Reported measurements

Experiment gives MnSi (P213, 17 K) a highest zone-centre phonon of 452 cm⁻¹.

Experiment gives CeVO4 (I41/amd, powder, zircon) a highest zone-centre phonon of 864 cm⁻¹.

Experiment gives KAuS5 (Ibam, powder) a highest zone-centre phonon of 461 cm⁻¹.

Experiments find that Pb0.8Sn0.2Se (Fm-3m, 300 K) has a highest zone-centre phonon of 49 cm⁻¹.

Experiment gives LaAgSb2 (P4/nmm, 295 K) a highest zone-centre phonon of 151 cm⁻¹.

Experiment gives Ge (Fd-3m, at room temperature, by Raman spectroscopy, on intrinsic Ge) a highest zone-centre phonon of 300 cm⁻¹.

Experiments find that Mg(OH)2 (P-3m1, layered 1T brucite type) has a highest zone-centre phonon of 3650 cm⁻¹.

Experiment gives Co0.7Zn0.3Fe2O4 (Fd-3m) a highest zone-centre phonon of 687 cm⁻¹.